CsSnCl2.7Br0.3 is known to have a band gap of 2.71 eV.

Cadmium bromide's band gap is 4.5 eV.

PtBiSe is a metallic conductor, and has no band gap.

Cs3Bi0.8Sb1.2Br9 is a semiconductor with a band gap of 2.45 eV.

Consider bismuth sulfoiodide (BiSI), which has a band gap of around 1.63 eV.

The band gap in Bi₃O₄Cl amounts to around 2.8 eV.